Band gap
- TiO2 (rutile): 3.0 eV
- Ca3Ti2O7: 3.94 eV
- titanium trialuminide: 0 eV
- Pb2Ti4O9F2: 3.0 eV